- Ni(HO)2 (P-3m1, powder): Linear pressure slope dω/dP of the Raman-active A1g Ni-O lattice mode of β-Ni(OH)2; positive means the mode stiffens under compression (uncertainty ±2.44 cm-1/GPa): value (measured) 5.56 cm-1/GPa
- HgCr2S4 (Fd-3m, cubic normal spinel, 300 K): T1u IR phonon mode (1), highest-frequency TO mode, initial linear coefficient: value (measured) 5.25 cm-1/GPa
- CdAl2S4 (I-4): Linear pressure coefficient dω/dP at zero pressure (quadratic fit) of the B Raman mode at 98 cm-1; positive means it stiffens under hydrostatic compression: value (measured) 1.87 cm-1/GPa
- BaF2 (Fm-3m, fluorite, 300 K): T2g, dnu/dp: value (measured) 6.2 cm-1/GPa